UTl3
Forbidden gap: 0 eV

Ru2UZn20
Forbidden gap: 0 eV

UCo2
Forbidden gap: 0 eV

U3F12(H2O)
Forbidden gap: 3.8 eV

triuranium disilicide (U3Si2)
Forbidden gap: 0 eV

U2Co3Si5
Forbidden gap: 0 eV